Experimental results

[measured] PbFeBO4 (Pnma): unit cell = a = 7.009 Å, b = 5.941 Å, c = 8.334 Å
[measured] Mg2Al2Se5 (P-3m1): unit cell = a = 3.88 Å
[measured] Sr3Al2Cl2O5 (P212121): unit cell = a = 9.422 Å, b = 9.422 Å, c = 9.422 Å, 17.43 Å³ per atom
[measured] Hf0.943Zr0.057N0.97O0.01 (Fm-3m): unit cell = a = 4.516 Å
[measured] BiIO (P4/nmm): unit cell = a = 3.985 Å, c = 9.129 Å, 24.16 Å³ per atom
[measured] C7H3BiNO5 (P-1, 300 K): unit cell = 11.46 Å³ per atom
[measured] NbAs (I41md): unit cell = a = 3.452 Å, c = 11.68 Å, 17.39 Å³ per atom
[measured] GaAgSe2 (I-42d): unit cell = a = 5.992 Å, c = 10.883 Å, 24.42 Å³ per atom
[measured] EuBO3 (P-1): unit cell = 11.64 Å³ per atom
[measured] ScNi2Ga (Fm-3m): unit cell = a = 6.025 Å
[measured] BaCe2MnS5 (I4/mcm): unit cell = a = 7.926 Å, c = 13.83 Å, 24.13 Å³ per atom
[measured] Li(Fe3Ge2)2 (R-3m, powder): unit cell = a = 5.052 Å, c = 19.675 Å
[measured] C10H10F6IN2P (C2/m, 100 K): unit cell = 12.15 Å³ per atom
[measured] Sr2CoGe2O7 (P-421m, powder, 2.5 K): unit cell = a = 8.162 Å, c = 5.31 Å
[measured] AgC3O2N4H3 (P-1, 293 K): unit cell = 10.69 Å³ per atom
[measured] Bi6Cl7 (Pnnm): unit cell = a = 15.04 Å, b = 23.057 Å, c = 8.761 Å, 29.21 Å³ per atom
[measured] Ba2NiWO6 (Fm-3m): unit cell = a = 8.066 Å
[measured] PbBPO5 (P3121): unit cell = a = 6.91 Å, c = 6.871 Å
[measured] RbEr2Cu3S5 (Cmcm, 153 K): unit cell = a = 3.928 Å, b = 13.897 Å, c = 16.348 Å
[measured] U (Cmcm): unit cell = a = 2.844 Å, b = 5.869 Å, c = 4.932 Å, 20.58 Å³ per atom
[measured] Na4B2O5 (C2/c): unit cell = 11.42 Å³ per atom
[measured] Li7PN4 (P-43n, powder, cubic anti-fluorite superstructure): unit cell = a = 9.365 Å
[measured] TeH8C4I2 (P21/c, 150 K): unit cell = 14.84 Å³ per atom
[measured] Th2Au (I4/mcm): unit cell = a = 7.462 Å, c = 5.989 Å, 27.79 Å³ per atom